Laboratory data

Experiment gives Cs3Bi2Br6.75Cl2.25 (P-3m1, absorption edge) an optical gap of 2.67 eV.

Experiment gives Tl2Hg3S4 (C2/c, at an unstated temperature) an optical gap of 2.05 eV.

Experiment gives V2O5 (Pmmn, powder, orthorhombic Pmmn, UV-vis diffuse reflectance, 300 K) an optical gap of 2.08 eV.

Experiments find that BaCeO3 (Pnma, at an unstated temperature, by optical absorption spectroscopy) has an optical gap of 4.1 eV.

Experiments find that CdO (Fm-3m, film, spectrophotometry) has an optical gap of 2.35 eV.

Experiment gives Nd2O3 (Ia-3, give or take 0.1, at an unstated temperature, by spectroscopic ellipsometry, on an epitaxial film) an optical gap of 4.8 eV.

Experiments find that RbPb2Br5 (I4/mcm, polarized optical absorption edge) has an optical gap of 3.47 eV.

Experiments find that Sr2Mg(BO3)2 (C2/m, UV cut-off edge in transmission) has an optical gap of 7.21 eV.

Experiments find that La0.85Y0.15H3 (Fm-3m, fit of optical transmission edge) has an optical gap of 2.04 eV.

Experiments find that Cd0.985In0.015S (P63mc, film, optical transmittance) has an optical gap of 2.6 eV.

Experiments find that C16H24Cl4CuN2 (C2, ligand-to-metal charge-transfer edge (Cu d-d bands lie lower)) has an optical gap of 2.53 eV.

Experiment gives Ag3AsO4 (P-43n, from a Tauc plot for direct transitions, at an unstated temperature, by diffuse reflectance, on a powder) an optical gap of 1.55 eV.